Measured properties

formula, source, value [A/GPa]
"CeRhAs (Pnma, powder, 250 K): change of lattice constant c with hydrostatic pressure, up to 2.5 GPa", experimental, 0.0093
"MnBi (P63/mmc, powder, 295 K): Slope of the hexagonal lattice constant a with hydrostatic pressure, da/dP, at room temperature over the first few GPa (negative: a shrinks on compression)", experimental, -0.013